With a gap of about 5.47 eV, lithium magnesium germanate is an insulator. Potassium bismuthate is characterized by a gap of 2.04 eV. The gap of CsLi0.2W1.8O6 is approximately 3.5 eV. Bi₅O₇I is a semiconductor. Its gap is 2.59 eV.